HfS2 (P-3m1): temperature coefficient of the band gap, 140-300 K by measurement -> value -0.75 meV/K
Pb0.934Sr0.066Se (Fm-3m): temperature coefficient of the band gap, dEg/dT by measurement -> value 0.2542 meV/K